BaAu2S2 is a semiconductor. Its forbidden gap is approximately 2.49 eV.

Silver antimony sulfide (AgSbS2) (Eg = 1.72 eV) is a semiconductor.

CuBiSCl2 has a forbidden gap of 1.44 eV.

It takes 1.88 eV to lift an electron across the forbidden gap of BaHf0.45Zr0.55S3.

What is the forbidden gap of Mo6S8? It has none, as it is a metal.

Lanthanum fluoride sulfide is a semiconductor with a forbidden gap of around 2.8 eV.